The band gap is 5.6 eV for MgSiN₂, 3.4 eV for MnCN₂, 3.4 eV for GaN and 2.49 eV for C₇H₈N₂O₂.